Going from Ga0.5In0.5As to Ag₃AsO₄, the energy gap rises from 0.72 eV to 1.55 eV.